Y3Pd (Pnma, polycrystal, 300 K) | measured | resistivity 207 μΩ cm